| Crystal | Bandgap (eV) |
|---|---|
| LiAsSe2 | 1.06 |
| Pb2Nb2Se4O15 | 3.15 |
| Sr4V2(Se2O7)3 | 2.66 |
| iron diselenide (FeSe2) | 0.9 |